| Compound | Band gap (eV) |
|---|---|
| CsPbBr1.5Cl1.5 | 2.72 |
| CsLi0.2W1.8O6 | 3.5 |
| Cs2Sn2Br3I3 | 1.56 |
| cesium nickel chloride (CsNiCl3) | 3.51 |
| cesium cadmium bromide (CsCdBr3) | 4.1 |
| CsAgSe4 | 1.63 |